How wide is the energy gap in SnS1.76Se0.24? It's around 1.95 eV.

Going from SnS1.62Se0.38 to tin dichloride (SnCl₂), the energy gap rises from 1.79 eV to 3.9 eV.

Sr₃Ir₄Sn₁₃ has an energy gap of 0 eV. It is a metal.

K₂HgSnSe₄ has a 2.01 eV energy gap.

The accepted value for the energy gap of SrZnSnSe₄ is approximately 2.14 eV.